What is the energy gap of B4C? It is about 2.09 eV.

The energy gap of MoB2 is 0 eV, as it is metallic.

CeNi2B2C has no energy gap: it is a metal.

How wide is the energy gap in NH4Zn2BO3Cl2? It's 6.53 eV.

SnB2O3F2's energy gap is around 5.1 eV.

What is the energy gap of Ni2B? It has none, as it is a metal.